How wide is the bandgap in HfS1.66Se0.34? It's about 1.73 eV. For In4S5, E_g = 0.9 eV. With a bandgap of around 1.71 eV, KEuGeS4 is a semiconductor. CdSnSCl2 (E_g = 2.87 eV) is a semiconductor. The bandgap in RuS1.92 amounts to 1.29 eV. Another example is BaAu2S2, with a bandgap of around 2.49 eV. YMo6S8 is a metal, with no bandgap. With a bandgap of approximately 2.48 eV, Zn0.05Cd0.95S is a semiconductor. Cu2SiS3 possesses a bandgap of 2.56 eV. Consider Na2In2GeS6, which has a bandgap of 3.17 eV.